Forbidden gap
- AgScO2: 3.8 eV
- BaNbO(IO3)5: 3.64 eV
- Al2O3 (sapphire): 9.0 eV
- uranyl oxide: 2.3 eV